Laboratory data

Q: What ordered moment has been measured for LiFePO4 (Pnma, for Fe)?
A: 4.09 μB.

Q: What ordered moment has been measured for ZrFe2 (Fd-3m, leaving out a diffuse negative magnetisation, at 4.2 K, by polarised neutron diffraction, on a single crystal, for Fe)?
A: 2.11 μB.